Band gap
- Sn0.97Ni0.03O2: 3.76 eV
- Sr2NiWO6: 3.17 eV
- UAl3Ni2: 0 eV
- Ni3Se4: 0 eV
- YSi3Ni: 0 eV
- Li0.062Ni0.938O: 3.89 eV